What is the forbidden gap of NpBe₁₃? It has none, as it is a metal. For NpPt₃, the forbidden gap is zero. NpOs₂ is a metal ($E_g$ = 0 eV). NpIr₂ is metallic, so its forbidden gap is 0 eV. What is the forbidden gap of NpAl₂? It has none, as it is a metal. LaNi is metallic, so its forbidden gap is 0 eV.